NdZnAsO is characterized by a band gap of around 1.9 eV. Lithium bismuthate (LiBiO₃) is a semiconductor. Its band gap is around 1.63 eV. Al₄SiO₈ is an insulator whose band gap is around 7.7 eV. Cuprous chromite (CuCrO₂)'s band gap is around 3.2 eV. The valence and conduction bands of In(PO₃)₃ are separated by about 5.6 eV. The band gap is 4.02 eV in potassium iodate (KIO₃), against 1.8 eV in Hg₂Nb₂O₇. For lithium phosphate, $E_g$ = 8.0 eV. It takes approximately 7.42 eV to lift an electron across the band gap of cesium triborate. The accepted value for the band gap of CsIn0.33W1.67O6 is approximately 3.5 eV.